RuS1.95 has a 1.36 eV band gap.

How wide is the band gap in Ag2SrSiS4? It's approximately 2.08 eV.